Some typical values of the band gap are 0 eV for MoP, 0.08 eV for CeRu₄P₁₂, 0 eV for Mo₄P₃, 1.71 eV for SiP, 1.46 eV for BaCd₂P₂, 1.7 eV for SrZn₂P₂, 0.43 eV for CoP₃, 0.28 eV for As0.7P0.3, 2.0 eV for SiP₂ and 3.3 eV for Zn₃(PS₄)₂.